GaV is metallic, so its bandgap is 0 eV.

Ba₂GaSe₄ ($E_g$ = 1.63 eV) is a semiconductor.